The energy gap of Mn2AlB2 is 0 eV, as it is metallic.

HfNi2Al is metallic, so its energy gap is 0 eV.

Another example is AlN, with an energy gap of 6.2 eV.

AgAlO2 exhibits an energy gap of around 2.95 eV.